It takes 4.6 eV to lift an electron across the bandgap of Gd₂SO₂.

What is the bandgap of KCdCO₃F? It is approximately 5.11 eV.

BaBiClO₂ (E_g = 3.71 eV) is a wide-gap material.

Gadolinium titanate has a bandgap of 3.5 eV.

Consider strontium nickel tungstate, which has a bandgap of 3.17 eV.

For SrCu₂O₂, E_g = 3.3 eV.

The valence and conduction bands of yttrium indium oxide (YInO₃) are separated by around 3.8 eV.

NaAu(IO₃)₄ is characterized by a bandgap of about 2.6 eV.

Lithium metagermanate (Li₂GeO₃) exhibits a bandgap of 6.0 eV.

E_g(Y4O4Se2.83) = 1.28 eV.